The energy gap of Ta3Be2 is 0 eV, as it is metallic.

For beryllium oxide (BeO), the energy gap is 10.6 eV.

Be5Ir is a metal (E_g = 0 eV).

It takes 5.5 eV to lift an electron across the energy gap of beryllium sulphide (BeS).

With an energy gap of 8.5 eV, beryllium orthosilicate (Be2SiO4) is an insulator.

OsBe2 is a metal, with no energy gap.

RhBe2 is a metallic conductor, and has no energy gap.

ZrBe13 is a metal (E_g = 0 eV).

Be0.6Zn0.4O is an insulator. Its energy gap is 5.01 eV.

For titanium diberyllide, the energy gap is zero.